The band gap is 2.3 eV for CaSnN2 and 0 eV for CaAu5.